{"formula": "ZnO (P63mc): Distance between the two hole-bearing oxygen neighbours of the neutral (spin 1) zinc vacancy, which relax outward from the vacancy", "source": "measured", "value [A]": 3.75}
{"formula": "Bi2TeSe2 (R-3m, powder): lattice constant a (hexagonal axes) of the R-3m phase compressed to 3.4 GPa (4.2026 A at 0.4 GPa)", "source": "measured", "value [A]": 4.1343}
{"formula": "ReO3 (Pm-3m, 293 K): Average Re-O bond length in the P6322 polymorph of ReO3 at ambient pressure and room temperature, longer than the 1.8735 A of cubic Pm-3m ReO3", "source": "measured", "value [A]": 1.906}
{"formula": "WO3 (P21/c, nanostructure, (P21/n setting): Lattice constant c (P21/n setting) of monoclinic WO3 doped with Cu (nominal 1 wt% CuCl2 added in synthesis), down from 7.6729 A in the undoped sample", "source": "measured", "value [A]": 7.6659}
{"formula": "GaSb (F-43m): Ga-As nearest-neighbour bond length (±0.02 Å) in zinc-blende GaAsySb1-y alloys, one value for the Sb-rich (y up to 0.11) and As-rich (y from 0.9) sides; it stays far shorter than the Ga-Sb bond of 2.63 Å", "source": "measured", "value [A]": 2.46}
{"formula": "LiNbO3 (R3c, powder): Length of the three short Fe-O bonds of mostly Fe2+ on the Li site in reduced LiNbO3 with 1 mol% Fe (the short Li-O bond in the undoped crystal is about 2.06 A)", "source": "measured", "value [A]": 2.08}
{"formula": "LaCoO3 (R-3c, powder, 295 K): Site-averaged (Co,Ni)-O bond length at room temperature with 30% of the Co replaced by Ni, up from 1.9311 A in the undoped sample", "source": "measured", "value [A]": 1.937}
{"formula": "Nb3Sn (Pm-3n, polycrystal): Distance from a Ti dopant on the Nb site to its 2 nearest Nb neighbours along the chain, in Nb3Sn with 1.73 at.% Ti and 23.4 at.% Sn (Nb-Nb in undoped Nb3Sn by the same method: 2.645 Å)", "source": "measured", "value [A]": 2.67}
{"formula": "TaSe2 (P63/mmc, 3-layer polytype, powder, 3 K): Lattice constant c (hexagonal axes, three layers per cell) of TaSe2 in the trigonal prismatic 3R form (R3m) at 3 K, against 12.652 Å for the two-layer cell of the 2H form", "source": "measured", "value [A]": 19.121}
{"formula": "MgTa2O6 (P42/mnm, powder, 295 K): Metal-oxygen bond length to O1 at the shared Mg/Co site (average over Mg and Co) with 30% of Mg replaced by Co, at 295 K", "source": "measured", "value [A]": 2.078}
{"formula": "TaSe2 (R3m, 4-layer polytype): Lattice constant a of the four-layer trigonal-prismatic 4Hc polytype of TaSe2 (P63mc), the stacking that replaces 3R (R3m); the value itself, not a difference", "source": "measured", "value [A]": 3.436}
{"formula": "LaSi2Ru3 (P6/mmm): Lattice constant c of LaRu3Si2 as reported in the distorted-kagome P63/m structure (two Ru layers per cell, so comparable with twice the P6/mmm c); the value itself, not a change", "source": "measured", "value [A]": 7.12}
{"formula": "Mn3Ga (P63/mmc, polycrystal, 295 K): Room-temperature lattice constant c of Mn3Ga in the tetragonal D022 (I4/mmm) structure instead of the hexagonal P63/mmc one", "source": "measured", "value [A]": 7.0971}
{"formula": "CoSi (P213): Nearest-neighbour Co-Si bond length in CoSi with 5% of Si replaced by Ge (2.33 A in undoped CoSi)", "source": "measured", "value [A]": 2.34}
{"formula": "LaB6 (Pm-3m, 300 K): Cubic lattice constant under 13.1 GPa of pressure, down from 4.1581 A at ambient pressure", "source": "measured", "value [A]": 4.0683}
{"formula": "NiO (R-3m, film): Cubic (rock-salt cell) lattice constant of an annealed NiO film with 1.6 at.% Nb (about 3.2% of the cations); slightly smaller than the 4.1775 A of the undoped film made alike", "source": "measured", "value [A]": 4.1757}